C20H6F12N2S2 is a semiconductor with an energy gap of about 2.91 eV.

ZnS0.7O0.3 is known to have an energy gap of 3.1 eV.